RuS1.96's bandgap is about 1.38 eV.

The bandgap of B4Ru4Y is 0 eV, as it is metallic.

RuTi is a metallic conductor, and has no bandgap.

Ru7B3 has a bandgap of 0 eV. It is a metal.

RuP4 ($E_g$ = 0.38 eV) is a narrow-gap material.

LaRuSn3 is metallic, so its bandgap is 0 eV.